The bandgap of LaOCuS is around 3.1 eV. The bandgap in silver tungsten oxide amounts to around 3.21 eV. Calcium pyroniobate (Ca₂Nb₂O₇) is a wide-gap material whose bandgap is 4.3 eV. How wide is the bandgap in Ba₃LaNb₃O₁₂? It's 4.07 eV.